For Ca₅As₂(NH)₂, $E_g$ = 2.01 eV. What is the gap of Ba1.8H2.6I? It is approximately 3.1 eV. The gap of SiHO0.14 is 2.47 eV. Yttrium(III) hydride possesses a gap of 2.45 eV. For Cs4HgSe4HO0.5, the gap is approximately 1.7 eV. For H₂, $E_g$ = 15.0 eV.